Consider aluminium nitride (AlN), which has an energy gap of about 6.2 eV. The conduction band of Cd2NF lies 2.48 eV above its valence band. The accepted value for the energy gap of molybdenum ditelluride (MoTe2) is approximately 1.0 eV. Cesium lithium molybdate (CsLiMoO4) exhibits an energy gap of 4.2 eV. TbMo6Se8 is a metal (Eg = 0 eV). For Ni2Mo3O8, Eg = 1.7 eV.